Zr3N4 (I-43d)
Bandgap: 1.6 eV

Li0.2Zn0.8Ge1.2Ga0.8N3
Bandgap: 3.16 eV